Ir₆In₃₂S₂₁ is a semiconductor. Its band gap is 1.48 eV.

$E_g$(Ba3Sc0.5In1.5O5Cu2S2) = 2.09 eV.

What is the band gap of Cu0.88Ga0.815Ge0.17S2? It is 2.15 eV.

What is the band gap of KMo₆S₈? It has none, as it is a metal.

EuErCuS₃ exhibits a band gap of around 1.93 eV.

Chromium sulfur bromide exhibits a band gap of about 1.5 eV.

Lanthanum sulfide is characterized by a band gap of 2.8 eV.

What is the band gap of Li₂BaGeS₄? It is 3.66 eV.

LaYbS₃ is a semiconductor. Its band gap is about 1.6 eV.

SmMo₆S₈ is a metal ($E_g$ = 0 eV).